Another example is distrontium divanadate (Sr₂V₂O₇), with a forbidden gap of around 2.97 eV. With a forbidden gap of 3.04 eV, Cu₂SrSiS₄ is a wide-gap material.